compound	value (experimental) [eV per unit x]
WS2 (R3m, film, 1 layer): Slope of the photoluminescence (exciton) energy of monolayer WS2(1-x)Se2x against Se fraction x, with Se replacing S in the top sulfur plane only; linear fit over x = 0 to 0.5, negative meaning that Se lowers the optical gap	-0.37